Reported measurements

[experimental] H6C2SeO2 (C2/c, 243 K): unit cell = 10.22 Å³ per atom
[experimental] BiSCl (Pnma): unit cell = a = 7.7 Å, b = 4 Å, c = 9.87 Å, 25.33 Å³ per atom
[experimental] KDyH2C2SO9 (P21/c, 173 K): unit cell = 11.85 Å³ per atom
[experimental] Ca2MnRuO6 (Pnma, 295 K): unit cell = a = 5.43 Å, b = 7.599 Å, c = 5.349 Å
[experimental] C10H6N4O2 (Pbca, 153 K): unit cell = a = 5.152 Å, b = 11.244 Å, c = 16.37 Å
[experimental] H7C4NO3 (Pc, 120 K): unit cell = 9.25 Å³ per atom
[experimental] Sr2ScIrO6 (P21/c, powder, 295 K): unit cell = b = 5.637 Å
[experimental] Sb2OsO2F14 (P-1, 100 K): unit cell = 14.14 Å³ per atom
[experimental] RuSi (P213): unit cell = a = 4.706 Å
[experimental] CdNi3N (Pm-3m): unit cell = a = 3.848 Å, 11.40 Å³ per atom
[experimental] Nd1.2La0.8Zr2O7 (Fd-3m, pyrochlore, 300 K): unit cell = a = 10.73 Å
[experimental] CuCr1.7Ti0.3Se4 (Fd-3m): unit cell = a = 10.373 Å
[experimental] Zn6P4H14O23 (P-1): unit cell = 9.63 Å³ per atom
[experimental] BaNb3O6 (R3m): unit cell = a = 11.433 Å, c = 3.495 Å, 13.19 Å³ per atom
[experimental] K2PdBr4 (P4/mmm): unit cell = a = 7.409 Å, c = 4.309 Å
[experimental] Pr2MgIrO6 (P21/c, powder, monoclinic double perovskite, P21/n setting, 300 K): unit cell = a = 5.504 Å, b = 5.659 Å, c = 7.835 Å